Na6ZnSe4 is a semiconductor whose bandgap is 3.0 eV. CuGaSe0.75Te1.25 exhibits a bandgap of around 1.44 eV.